{"formula": "BaTiO3 (Amm2, powder): Approximate La content x in Ba1-xLaxTi1-x/4O3 at which the orthorhombic-to-tetragonal ferroelectric transition temperature appears to merge with the tetragonal-to-cubic (Curie) temperature; both temperatures fall as La replaces Ba, at different rates", "source": "measured", "value [La fraction x on the Ba site]": 0.08}